BaCuSeF
Band gap: 3.0 eV

GaSe
Band gap: 2.05 eV

Ba2As1.25Bi0.75Se5
Band gap: 1.37 eV

TlSbSe2
Band gap: 0.82 eV